Eu2O3 (E_g = 4.3 eV) is a wide-gap material. BaB2O4 exhibits a band gap of 6.2 eV. K0.8Ti1.73Li0.27O4 is a wide-gap material. Its band gap is approximately 3.79 eV. Take the band gap of KTaO3 (perovskite) to be 3.57 eV. The accepted value for the band gap of Ti0.9688V0.0312O2 is approximately 3.22 eV. Cd2Ta2O7 is known to have a band gap of around 3.35 eV. Gd2SO2 is a wide-gap material. Its band gap is approximately 4.6 eV. YPO4 is characterized by a band gap of around 8.1 eV. The accepted value for the band gap of Sr2Sb2O7 is approximately 4.0 eV. The accepted value for the band gap of Ca2InSbO6 is 4.5 eV.